C (Fd-3m, diamond, light holes) was studied experimentally, and its hole mass equals 0.26 m_e.